CuAuSe4 is a semiconductor. Its forbidden gap is approximately 0.52 eV. AuSe possesses a forbidden gap of approximately 0.6 eV.